Band gap
- GaTe0.6Se0.4: 1.78 eV
- AgMo6Se8: 0 eV